Reported measurements

When Mo4O11 (Pna21) is measured, the unit cell is a = 24.48 Å, b = 6.75 Å, c = 5.46 Å, 15.0 Å³ per atom. Researchers measured C13H3F5N (P-1, 100 K) and found that its unit cell is 11.7 Å³ per atom. Researchers measured C12S3F7 (P21/c, 288 K) and found that its unit cell is 14.0 Å³ per atom. Researchers measured Sr2MnSi2O7 (P-421m, powder, 295 K) and found that its unit cell is a = 8.13 Å, c = 5.16 Å.